compound & method & value [A] \\
\hline
In3S4 (Fd-3m, film): Mean V-S bond length around V substituting for In (assigned to the 6-fold site) in cubic spinel α-In2S3 (In-deficient In3S4) with 3.3 at.% V of all atoms; the host's 6-fold In-S bond is about 2.64 Å & experiment & 2.491 \\
LiFeAs (P4/nmm, powder, 6.5 K): Lattice constant c of LiFeAs at 6.5 K in its observed state without magnetic order (no magnetic Bragg scattering, no structural distortion); the value itself, not a change & experiment & 6.3069 \\
TiAl (P4/mmm): Basal edge a of the four-atom face-centred L1_0 cell (sqrt(2) times the primitive a) of gamma-TiAl when 5 at.% Zr replaces Ti in a Ti-44Al-0.2B alloy; it rises from 4.0107 A without Zr & experiment & 4.0463 \\
La2NiO4 (Cmce, film, 12 nm, 300 K): Lattice constant along the long stacking axis, normal to the NiO2 planes, under nominal -0.2% compressive biaxial strain in those planes (on NdGaO3, pseudo-tetragonal a = 3.859 Å against the source's bulk 3.868 Å) & experiment & 12.71 \\
K2PdBr4 (P4/mmm, 290 K): Pd-halogen bond length, averaged over the disordered Br/Cl site, with about 24% of the Br replaced by Cl (K2PdBr3.06Cl0.94); shorter than the 2.444 A quoted for Pd-Br in pure K2PdBr4 & experiment & 2.422 \\
RuO2 (P42/mnm, powder): Mean Ru-O bond length in RuO2 with 46% of the Ru replaced by Mn (nominally Ru0.5Mn0.5O2), fitted coordination number 4.95 & experiment & 1.939 \\
InTe (I4/mcm, powder, 80 K): Bond length from Se on a Te site to its two nearest, tetrahedrally coordinated In atoms, with 20% of the Te in InTe replaced by Se (uncertainty 0.003 A; the In-Te bond in pure InTe is 2.821 A by EXAFS) & experiment & 2.607 \\
Si2Mo (I4/mmm, powder): Hexagonal lattice constant a of MoSi2 when it takes the metastable C40 (P6222) structure instead of the tetragonal MoSi2 type (the value itself, not a difference) & experiment & 4.6016 \\
NiSi (Pmmn, polycrystal, 295 K): Lattice constant b (the shortest axis) of Pmmn NiSi under 5.1 GPa of hydrostatic pressure at room temperature, down from 3.021 A at zero pressure & experiment & 2.9739 \\
BeO (P63mc, powder, 2373 K): Lattice constant c of the tetragonal P42/mnm (beta) phase that wurtzite BeO turns into on heating, measured at 2100 °C (four BeO per cell; includes thermal expansion) & experiment & 2.74 \\
AlF3 (R-3c, powder, 295 K): Hexagonal lattice constant a of R-3c AlF3 compressed to 18.3 GPa, down from 4.9295 Å at ambient pressure & experiment & 4.379 \\
Ta5Si3 (I4/mcm): Lattice constant c of Ta5Si3 in its low-temperature tetragonal Cr5B3-type form (I4/mcm) & experiment & 11.87 \\
Bi2TeSe2 (R-3m, powder): Lattice constant c (hexagonal axes) of rhombohedral Bi2Se2Te compressed to 5.5 GPa & experiment & 27.901 \\
Ba2NiAg2(SeO)2 (I4/mmm, powder, 5 K): Lattice constant c (I4/mmm chemical cell; twice the spacing of the Ni planes) of Ba2NiO2Ag2Se2 at 5 K in its G-type antiferromagnetic state, with neighbouring Ni spins antiparallel within each plane; the value itself, not a change on ordering & experiment & 19.888 \\
LaCuO3 (R-3c, powder): Lattice constant c of the tetragonal perovskite form of LaCuO3 (one formula unit per cell, refined in P4/m, slightly oxygen-deficient at LaCuO2.95), as opposed to the rhombohedral R-3c form & experiment & 3.9726 \\
TiC (Fm-3m, (001) face): Perpendicular distance from top-layer Ti to second-layer C at the clean TiC(001) surface, uncertainty 0.04 A, shorter than the bulk spacing (half of a = 4.330 A) & experiment & 2.11 \\
CeO2 (Fm-3m): La-O nearest-neighbour bond length in CeO2 with 20% of the Ce replaced by La & experiment & 2.471 \\
Se (P3121, powder): Lattice constant a (hexagonal axes) of the beta-Po-type rhombohedral phase Se-V (R-3m), formed by compressing trigonal Se, measured at 94 GPa and room temperature & experiment & 3.8687 \\
NaMnF4 (P21/c, powder, 4 K): Lattice constant c (in the layer, P21/c) in the antiferromagnetic state at 4 K, against 5.760(2) Å in the paramagnetic state at 70 K; the difference includes ordinary thermal contraction & experiment & 5.755 \\
LaSi2Ru3 (P6/mmm, polycrystal): Lattice constant c of LaRu3Si2 indexed in the c-doubled hexagonal cell (space group given as P63/m or P63; comparable with twice the P6/mmm c); the value itself, not a change & experiment & 7.13 \\
V3S4 (C2/m, powder, 1.9 K): Layer-stacking lattice constant (c of the crystallographic I2/m cell) at 1.9 K of V3S4 with one third of the V replaced by Fe, FeV2S4; the absolute length, not a change & experiment & 11.24 \\
Ba(FeAs)2 (I4/mmm, (001) face, 17 K): Surface relaxation: spacing between the outermost Fe layer and the As layer below it on the cleaved (001) surface ended by a √2×√2 half layer of Ba, contracted from the bulk 1.34 A (error 0.04 A) & experiment & 1.22 \\
CdO (Fm-3m, powder, 295 K): Bowing parameter of the nearest-neighbour Cd-O distance in Cd1-xCaxO over x = 0 to 0.9, from a quadratic fit in x; given as a magnitude, with the distance rising with x but lying below a straight line & experiment & 0.026 \\
TaSe2 (R3m, powder, 3 K): In-plane length a of the tripled charge-density-wave cell of trigonal-prismatic 2H TaSe2 at 3 K; the value itself, 3.4325 A per basic cell, against a = 3.43103 A for 3R (R3m) at 3 K in the same study, so nearly unchanged from 3R to 2H & experiment & 10.298 \\
AgSbTe2 (P4/mmm, 293 K): Lattice constant a (hexagonal axes) of AgSbTe2 refined in the cation-ordered R-3m structure at 293 K, one of several ordered models that fit the X-ray data & experiment & 4.2898 \\
CaMoO4 (I41/a): Site-averaged tetrahedral (Mo,W)-O bond length with 21% of the Mo replaced by W (longer than the 1.7732 A of pure CaMoO4 in the same study) & experiment & 1.7758 \\
LiCaMgSiN3 (C2/m): Lengthening of the shortest site-averaged (Ca,Sr)-N bond (2.494 A without Sr) when 6% of the Ca is replaced by Sr (positive means longer) & experiment & 0.014 \\
AsS (C2/c): Short As...As contact between neighbouring As4S4 molecules in beta-As4S4 at 2.70 GPa of hydrostatic pressure, down from 3.5491 A at ambient pressure & experiment & 3.277 \\
InP (F-43m, film, 1 nm): Upper limit on the size of the change in the As-In nearest-neighbour bond length with As concentration in 1 nm strained InAs(x)P(1-x) layers on InP; the bond length stays nearly constant, as in bulk alloys of similar composition & experiment & 0.02 \\
CoSi (P213): Nearest-neighbour Co-Si bond length at room temperature with 2% of the Si in CoSi replaced by Ge; absolute length, +/-0.01 A, unchanged from pure CoSi & experiment & 2.33 \\
CoSi (P213): Nearest-neighbour Co-Si bond length at room temperature with 15% of the Si in CoSi replaced by Ge; absolute length, +/-0.01 A, up from 2.33 A in pure CoSi & experiment & 2.36 \\
In2O3 (R-3c, powder): Lattice constant c of Pbcn In2O3 (4 formula units per cell) made from the R-3c phase and recovered to ambient pressure; the R-3c phase has a = 5.4814 A, c = 14.4998 A (6 formula units) & experiment & 5.5898 \\